TaIrGe is known to have a band gap of 1.64 eV.

The band gap is 1.49 eV in iridium triiodide, against 0.15 eV in barium iridate.

UIr₂Si₂ is metallic, so its band gap is 0 eV.

Ir₃Lu is a metallic conductor, and has no band gap.

Mg₁₀Ir₁₉B₁₆ is a metallic conductor, and has no band gap.

Ge₇Ir₃ is metallic, so its band gap is 0 eV.

For CeIr₅, the band gap is zero.

For UIr₃, the band gap is zero.

EuIr₂ has no band gap: it is a metal.